composition	value (experimental) [In fraction of the cation sites]
AlN (F-43m, film): Indium fraction x of a zinc-blende Al(1-x)In(x)N epilayer whose lattice has expanded, from cubic AlN's 4.38 Å, enough to match cubic GaN (4.52 Å). The match was seen in an X-ray reciprocal space map and is at the composition that Vegard's law predicts; the two binaries' lattice constants are literature values	0.24
In2Se3 (P61, 820 K): Solubility limit of Ga on the In sites of gamma-In2Se3 at 820 K, given as the lowest In fraction x of single-phase gamma1-(Ga1-xInx)2Se3 with space group P61 (the field spans x = 0.57-0.88, so up to 43% of the In is replaced by Ga)	0.57